Reported measurements

## Co3Sn1.6In0.4S2 (R-3m, 5 K)
Experimental results
saturation moment per atom: 0.087 μB

## Co (P63/mmc, nanostructure, 5 K)
Experimental results
saturation moment per atom: 1.7 μB

## CeIn2Pd (Cmcm, powder, 4.2 K)
Experimental results
saturation moment per atom: 0.4 μB

## YTiCo11 (I4/mmm)
Experimental results
saturation moment per atom: 1.2 μB

## EuAgAs (P63/mmc, along c, 2 K)
Experimental results
saturation moment per atom: 2.2 μB

## Mn0.3867Fe0.58Ga0.3333 (P63/mmc, 5 K)
Experimental results
saturation moment per atom: 1.2 μB

## GdMn5CrSn6 (P6/mmm, 4.2 K)
Experimental results
saturation moment per atom: 0.36 μB

## Co1.3MnGa1.7 (Fm-3m, 5 K)
Experimental results
saturation moment per atom: 0.043 μB

## Co3(SnS)2 (R-3m)
Experimental results
saturation moment per atom: 0.13 μB

## Sb1.96Mn0.04Te (P-3m1, 2 K)
Experimental results
saturation moment per atom: 0.027 μB

## EuRh2Si2 (I4/mmm, tetragonal)
Experimental results
saturation moment per atom: 1.4 μB

## La2MnNiO6Pb0.1 (P21/c, 10 K)
Experimental results
saturation moment per atom: 0.51 μB

## Mn2GaCo0.75V0.25 (F-43m, 5 K)
Experimental results
saturation moment per atom: 0.28 μB

## GaV4S8 (R3m, rhombohedral distorted lacunar spinel, 1.8 K)
Experimental results
saturation moment per atom: 0.067 μB

## Co2MnGa (Fm-3m, L2_1 full Heusler, 50 K)
Experimental results
saturation moment per atom: 0.97 μB

## Pd0.88Ni0.12 (Fm-3m, 10 K)
Experimental results
saturation moment per atom: 0.23 μB